Tricalcium tungstate and zinc silicate have band gaps of 3.6 and 5.4 eV, respectively.